Sr2Nb2O7
Band-gap energy: 3.9 eV

SrAlSi
Band-gap energy: 0 eV

SrLa4Ti4O15
Band-gap energy: 3.82 eV

Sr2NiTeO6
Band-gap energy: 3.71 eV